rubidium hexachlorostannate(IV) (Rb₂SnCl₆)
Energy gap: 4.42 eV

rubidium germanium tribromide (RbGeBr₃)
Energy gap: 2.74 eV

Rb₂Sn₂S₈
Energy gap: 2.16 eV

RbH₃(SeO₃)₂
Energy gap: 4.84 eV

Rb₃Sb₂Br₉
Energy gap: 2.48 eV

rubidium calcium fluoride
Energy gap: 10.9 eV

RbSc(SeO₃)₂
Energy gap: 4.9 eV

Rb₃Ta₂AsS₁₁
Energy gap: 2.21 eV

Rb₂AgPS₄
Energy gap: 2.6 eV

RbPAuSe₃
Energy gap: 1.95 eV